Experimental results

composition, source, value [GPa]
"Cd(GaS2)2 (I-4, powder): Pressure above which the tetragonal defect-chalcopyrite phase begins to transform to a cubic defect NaCl-type phase, on compression at room temperature", measured, 17
"TaPbSe2 (P-6m2, 295 K): Hydrostatic pressure (approximate) at which P-6m2 PbTaSe2 undergoes a first-order structural transition to its high-pressure phase of slightly smaller volume, near room temperature, located by the jump in resistance", measured, 0.12
"LiYbSe2 (Fd-3m, cubic pyrochlore): insulator-to-metal transition", measured, 68
BaS (Fm-3m): Pressure at which rock-salt (B1) BaS transforms to the CsCl (B2) structure on compression, measured, 6.5